Table 9. Band-gap energy of some solids
Material	Eg (eV)
Tl2Ge2Se5	2.0
MnSb2Se4	0.31
CuGaSe0.75Te1.25	1.44
SnMo6S6Se2	0
Cu3PSe4	1.35
Tb4O4Se3	1.38
Rb2MnP2Se6	2.41
Pb0.6Ge0.4Se	0.4
PrLuSe3	1.56
HgGa2Se4	1.95